Eg(MgTi2(PO5)2) = 3.37 eV.

Titanium aluminum carbide 312 (Ti3AlC2) is metallic, so its band gap is 0 eV.

Consider potassium hexatitanate, which has a band gap of approximately 3.5 eV.

The accepted value for the band gap of Rb1.56Ni0.78Ti7.22O16 is around 2.45 eV.